Values from experiment

- NiSi (Pnma, powder): room-temperature volume of the CsCl-type phase, extrapolated to zero pressure by an equation of state (Pnma has 12.1499 Å^3 per atom): value (experimental) 11.09 Å^3 per atom